What is the gap of Cu2Sn0.5Si0.5S3? It is 1.4 eV. For AgInSnSe4, $E_g$ = 0.94 eV. The conduction band of Tl2Sn2S5 lies around 1.17 eV above its valence band. For KInSnS4, the gap is approximately 2.3 eV.